Table 3. Bandgap of some solids
Material	$E_g$ (eV)
CaGdAlO₄	4.5
Ca₂FeClO₃	2.19